Table 1. Band gap of some solids
Material	Eg (eV)
Li2SrSiS4	3.94
SrPd2As2	0